Gadolinium orthoaluminate is an insulator. Its gap is about 7.08 eV.

CsGdZnS₃ ($E_g$ = 3.7 eV) is a wide-gap material.

Gadolinium(III) sulfide (Gd₂S₃) is a semiconductor. Its gap is 2.55 eV.

Gadolinium titanate (Gd₂Ti₂O₇) possesses a gap of 3.5 eV.